Going from YbS to TlSbP2S6, the band gap rises from 1.0 eV to 2.34 eV. S is a semiconductor whose band gap is approximately 2.6 eV. For Ce3I(SiS4)2, Eg = 2.92 eV. Take the band gap of CuGaS1.5Se0.5 to be about 2.29 eV. Another example is HgIn2S4, with a band gap of 2.0 eV. Another example is Cu2ZnSiS4, with a band gap of 3.04 eV. The conduction band of Cu3DyS3 lies 1.6 eV above its valence band. SbSI exhibits a band gap of approximately 1.84 eV. It takes 1.8 eV to lift an electron across the band gap of KCuCe2S6.